Table 9. Gap of some solids
Material	Eg (eV)
AgTe	0.73
Ag3AuSe2	0.9
Ag2GeO3	1.8
CsAgPSe3	2.55